What is the band gap of CeRuSi₃? It has none, as it is a metal.

Another example is KCeSe₄, with a band gap of 1.59 eV.

The conduction band of CeYbS₃ lies around 1.3 eV above its valence band.

How wide is the band gap in cerium vanadate (CeVO₄)? It's approximately 1.8 eV.

The band gap of CeIn₃ is 0 eV, as it is metallic.

CeBRh₃ has no band gap: it is a metal.

Cs2NaY0.997Ce0.003Br6 (Eg = 6.16 eV) is an insulator.

Take the band gap of MnCdTe₂ to be 2.1 eV.

The band gap in Cd0.99Be0.01Te amounts to approximately 1.53 eV.

For MnCd₄Te₅, the band gap is 1.72 eV.